Cr has a gap of 0 eV. It is a metal. With a gap of around 1.3 eV, CdCr₂Se₄ is a semiconductor. How wide is the gap in Cr₂S₃? It's about 0.9 eV. Cr₇C₃ is a metal, with no gap. CrFeO₃ has a gap of 1.67 eV. CrSBr (Eg = 1.5 eV) is a semiconductor.